## CsZrCuSe3 (Cmcm, 153 K)
Measured results
unit cell: a = 3.903 Å

## KCN (Pmmn)
Measured results
unit cell: c = 5.26 Å

## FeCoNiPd (Fm-3m)
Measured results
unit cell: a = 3.683 Å

## H2C2O (P21, 118 K)
Measured results
unit cell: 10.37 Å³ per atom

## C8H6O (P21/c, 293 K)
Measured results
unit cell: 9.80 Å³ per atom

## YbIn3 (Pm-3m)
Measured results
unit cell: a = 4.616 Å, 24.60 Å³ per atom

## NdMg (Pm-3m)
Measured results
unit cell: a = 3.869 Å, 28.96 Å³ per atom

## C10H7N (P-1, 296 K)
Measured results
unit cell: 9.28 Å³ per atom

## C6H6ON4 (P21/c, 293 K)
Measured results
unit cell: 10.72 Å³ per atom

## H8C2INO (P-1, 150 K)
Measured results
unit cell: 10.55 Å³ per atom

## C16H28N2O4 (P-1, 150 K)
Measured results
unit cell: a = 6.961 Å, b = 7.315 Å, c = 9.659 Å

## Cs2Ta6PbCl18 (R-3)
Measured results
unit cell: a = 9.447 Å, c = 26.18 Å, 24.98 Å³ per atom

## NaTlO2 (R-3m, powder)
Measured results
unit cell: a = 3.35 Å, c = 16.5 Å

## N2 (P63/mmc, 45 K)
Measured results
unit cell: a = 4.05 Å, c = 6.604 Å

## Mg0.90Fe0.11Al1.99O4 (Fd-3m, 296 K)
Measured results
unit cell: a = 8.094 Å

## Th2ONAs (P-3m1)
Measured results
unit cell: a = 4.041 Å, c = 6.979 Å